Consider bismuth pyrotitanate (Bi2Ti2O7), which has a bandgap of 3.0 eV. For BiLa, the bandgap is zero. PbBi0.4Sb1.6Te4 ($E_g$ = 0.16 eV) is a narrow-gap material. The accepted value for the bandgap of bismuth disulfide is about 1.1 eV.